Some typical values of the band gap are 0.37 eV for FeP₂, 0.27 eV for FeSb₂Te, 1.55 eV for Cs₂FeAgCl₆, 0 eV for FeB₄, 0.42 eV for FeGa2.724Al0.276, 0 eV for FeAs, 1.94 eV for HoFe0.5Cr0.5O3, 0 eV for Fe₃Sc₂Si₅, 1.5 eV for CuFeO₂ and 1.38 eV for In₂FeS₄.